Measured properties

Sr2CoCu2Se2O2 (I4/mmm, 298 K) | measured | unit cell a = 4.049 Å, c = 18.357 Å, 16.72 Å³ per atom
NaFeAs (P4/nmm) | measured | unit cell c = 7.056 Å
C7H11 (P21/c, 173 K) | measured | unit cell 8.55 Å³ per atom
BaSn5 (P6/mmm, powder, hexagonal, AlB2-derived variant, 300 K) | measured | unit cell a = 5.368 Å, c = 7.097 Å
Hf2.85Zr0.15N1.74 (R-3m) | measured | unit cell c = 23.279 Å
MgB9N (R-3m, 293 K) | measured | unit cell a = 5.496 Å, c = 20.087 Å, 7.96 Å³ per atom
AgSbH12C5S2F6 (C2/c, 200 K) | measured | unit cell 11.78 Å³ per atom
LaAg (Pm-3m, 1.8 K) | measured | unit cell a = 3.792 Å
Na2MnTeO6 (R-3, 3-layer polytype, 298 K) | measured | unit cell a = 5.215 Å, c = 15.94 Å
K2Al2O3F2 (C2/m) | measured | unit cell a = 11.217 Å, b = 8.164 Å, c = 6.123 Å
NiN2O6 (Pa-3) | measured | unit cell a = 7.31 Å, 10.85 Å³ per atom
C9H5F3 (P-1, 183 K) | measured | unit cell 10.45 Å³ per atom